compound & method & unit cell \\
\hline
Ba3AlP3 (Cmce, 200 K) & experiment & c = 12.971 Å \\
NbC (Fm-3m, powder, rock salt cubic) & experiment & a = 4.47 Å \\
RbAlF4 (P4/mmm) & experiment & a = 3.659 Å, c = 6.306 Å, 14.07 Å³ per atom \\
OsSi (P213) & experiment & a = 4.729 Å \\
C5H4OS2Br2 (C2/c, 100 K) & experiment & 15.00 Å³ per atom \\
CuSe (P63/mmc) & experiment & a = 3.938 Å, c = 17.25 Å, 19.31 Å³ per atom \\
ZrH6O3F4 (P-1) & experiment & 9.37 Å³ per atom \\
Zn3P2H14C4N10O10 (P21/c, 296 K) & experiment & 9.23 Å³ per atom \\
NdP5O14 (P21/c, 130 K) & experiment & 12.78 Å³ per atom \\
Zn0.9945Au0.0055O (P63mc, nanostructure) & experiment & a = 3.252 Å, c = 5.206 Å \\
Li3SmBi2 (P-3m1, 200 K) & experiment & a = 4.64 Å, c = 7.362 Å, 22.88 Å³ per atom \\
TaSi2 (P6222) & experiment & a = 4.784 Å, c = 6.568 Å \\
BeSO4 (I-4) & experiment & a = 4.49 Å, c = 6.9 Å, 11.59 Å³ per atom \\
C5H7O3N (C2, 163 K) & experiment & 9.14 Å³ per atom \\
Nb (Im-3m) & experiment & a = 3.306 Å, 18.07 Å³ per atom \\
KPH4C2O6 (P21) & experiment & 10.99 Å³ per atom \\
Ti7O13 (P-1) & experiment & a = 5.537 Å \\
LiCr0.4Mn1.6O4 (Fd-3m) & experiment & a = 8.213 Å \\
SrCu2Si2 (I4/mmm) & experiment & c = 10 Å \\
Y0.9Gd0.1Fe2H2.9 (Fd-3m, powder, C1, cubic C15-derived hydride, 300 K) & experiment & a = 7.858 Å \\
YbSeF (P63/mmc, powder) & experiment & a = 4.045 Å, c = 17.44 Å \\
Rb2LiVS4 (Fddd) & experiment & a = 5.813 Å, b = 13.083 Å, c = 23.164 Å \\
Ce2O2S (P-3m1, powder) & experiment & a = 4.005 Å \\
C10H7Br5O (P-1, 293 K) & experiment & 14.61 Å³ per atom \\